Some typical values of the band-gap energy are 1.7 eV for Gd2SnSe5, 3.9 eV for SnCl2, 2.14 eV for HgEuSnS4, 2.62 eV for Cs2SnI2Cl2, 5.1 eV for SnB2O3F2, 0 eV for LiSn, 0 eV for Nb2SnC, 1.16 eV for ZrSnS3, 0.9 eV for Ca2Sn and 1.7 eV for Cu2ZnSn0.5Si0.5S4.